Bandgap
- UCu2Si2: 0 eV
- NdCuO2: 3.14 eV
- Cu3YS3: 1.78 eV
- Ba2ThCu2S5: 1.86 eV